Band gap
- SrPt₂: 0 eV
- UPt₂Si₂: 0 eV
- PtSb: 0 eV
- ThPt₂: 0 eV